Band gap
- CsTaN2: 2.2 eV
- TaON (P21/c): 2.4 eV
- BTa2: 0 eV
- PbTa2V2O11: 2.24 eV
- sodium metatantalate: 4.0 eV
- Sr4Ta2O9: 4.81 eV
- TaBe12: 0 eV
- gallium tantalate (GaTaO4): 4.61 eV
- magnesium ditantalate (MgTa2O6): 4.28 eV
- tantala (Ta2O5): 4.0 eV